For Li2O2, Eg = 3.0 eV. It takes 3.14 eV to lift an electron across the band gap of Sr3Sc2Cu2S2O5. Ba3GeO exhibits a band gap of about 0.58 eV. For Bi2Ir2O7, the band gap is zero.